KPb2C2O6F
Band gap: 3.9 eV

SrPbO3
Band gap: 1.76 eV